The gap of RuSi0.5Ge0.5 is 0.2 eV. RuSbTe has a gap of 0.5 eV. SrRu4Sb12 has a gap of 0 eV. It is a metal. The conduction band of RuSb2 lies 0.3 eV above its valence band. The gap of URuAl is 0 eV, as it is metallic. The valence and conduction bands of RuAsS are separated by approximately 1.2 eV.